Reported measurements

composition, source, unit cell
K2CuH12S2O14 (P21/c), lab-measured, 10.56 Å³ per atom
Mg2V2O7 (P21/c), lab-measured, 11.74 Å³ per atom
NaMnO4 (P21/c), lab-measured, b = 8.426 Å
"ZrMn6Sn6 (P6/mmm, powder, 300 K)", lab-measured, "a = 5.462 Å, c = 8.992 Å"
"La0.95Nd0.05Ta7O19 (P-6c2, 293 K)", lab-measured, "a = 6.239 Å, c = 20.003 Å"
"Ba3Cu3Sc4O12 (I4/mcm, powder, tetragonal)", lab-measured, "a = 11.902 Å, c = 8.396 Å"
Er2CdS4 (Fd-3m), lab-measured, a = 11.1 Å
LiLa2SbO6 (P21/c), lab-measured, 12.81 Å³ per atom